Researchers measured EuPd2P2 (I4/mmm, from the magnetic susceptibility, on a single crystal) and found that its effective paramagnetic moment is 7.6 μB.

When EuAl2Ge2 (P-3m1, along c, from a Curie–Weiss fit, on a single crystal) is measured, the effective paramagnetic moment is 7.99 μB.

Researchers measured ErPd3S4 (Pm-3n, from the magnetic susceptibility, on a polycrystal) and found that its effective paramagnetic moment is 9.17 μB.

When CeTe3 (Cmcm, a mean over directions, from a Curie–Weiss fit, on a single crystal) is measured, the effective paramagnetic moment is 2.41 μB.

Researchers measured CeIrGe3 (I4mm, fitted from 100 to 350 K, from a Curie–Weiss fit, on a polycrystal) and found that its effective paramagnetic moment is 2.55 μB.

Researchers measured CsYbSe2 (P63/mmc, along c, fitted from 250 to 300 K, from a Curie–Weiss fit, on a single crystal) and found that its effective paramagnetic moment is 4.88 μB.

When TbMg2Cu9 (P63/mmc, a mean over directions, from the magnetic susceptibility, on a single crystal) is measured, the effective paramagnetic moment is 9.8 μB.

When PrCuSb2 (P4/nmm, in the basal plane, fitted from 100 to 300 K, from the magnetic susceptibility, on a single crystal) is measured, the effective paramagnetic moment is 3.44 μB.

When CePdGa6 (P4/mmm, in the basal plane, fitted above 100 K, from a Curie–Weiss fit, on a single crystal) is measured, the effective paramagnetic moment is 2.49 μB.

When Np3Se5 (Pnma, give or take 0.2, a mean over the Np³⁺ and Np⁴⁺ ions, fitted from 70 to 300 K, by magnetic susceptibility, on ground single crystals) is measured, the effective paramagnetic moment is 2.9 μB.

When TmAgGe (P-62m, fitted above about 100 K, from the magnetic susceptibility, on a single crystal) is measured, the effective paramagnetic moment is 7.9 μB.

When EuMg2Bi2 (P-3m1, along c, from a Curie–Weiss fit, on a single crystal) is measured, the effective paramagnetic moment is 7.97 μB.

When Ce5NiPb3 (P63/mcm, from a high-temperature Curie–Weiss fit) is measured, the effective paramagnetic moment is 2.43 μB.

When UPt3 (P63/mmc, give or take 0.2, at high temperatures, from the Curie–Weiss constant) is measured, the effective paramagnetic moment is 2.6 μB.

Researchers measured Tb3NiSi2 (Pnma, fitted from 150 to 350 K, from a Curie–Weiss fit, on a polycrystal) and found that its effective paramagnetic moment is 9.41 μB.

When Nd2Si3Rh (P6/mmm, roughly, fitted above 50 K, from a Curie–Weiss fit, on a polycrystal) is measured, the effective paramagnetic moment is 3.7 μB.

Researchers measured CeRuPO (P4/nmm, fitted above 150 K, by magnetic susceptibility, on a single crystal) and found that its effective paramagnetic moment is 2.4 μB.

Researchers measured CePd2Ge2 (I4/mmm, along a, up to 300 K, from a Curie–Weiss fit, on a single crystal) and found that its effective paramagnetic moment is 2.65 μB.

When C2CoGd (Amm2, at high temperatures, from a Curie–Weiss fit, on a polycrystal) is measured, the effective paramagnetic moment is 8 μB.

When EuZn2P2 (P-3m1, in the basal plane, fitted from 30 to 300 K, from a Curie–Weiss fit, on a single crystal) is measured, the effective paramagnetic moment is 8.19 μB.

When EuRhAl4Si2 (P4/mmm, along c, from the magnetic susceptibility, on a single crystal) is measured, the effective paramagnetic moment is 7.83 μB.

Researchers measured CeIrAl4Si2 (P4/mmm, a mean over directions, fitted from 200 to 300 K, from the magnetic susceptibility, on a single crystal) and found that its effective paramagnetic moment is 2.72 μB.

When YbBiPt (F-43m, fitted from 10 to 300 K, from a Curie–Weiss fit, on a single crystal) is measured, the effective paramagnetic moment is 4.29 μB.

When CuErGe (P63mc) is measured, the effective paramagnetic moment is 9.8 μB.